The accepted value for the forbidden gap of CsIn0.33W1.67O6 is 3.5 eV. InRh2U2 is a metal, with no forbidden gap. How wide is the forbidden gap in CuIn5Te8? It's 0.94 eV. It takes 2.0 eV to lift an electron across the forbidden gap of SnIn4S8. It takes approximately 2.4 eV to lift an electron across the forbidden gap of NaIn5S8. Al0.44In0.56P's forbidden gap is 2.33 eV.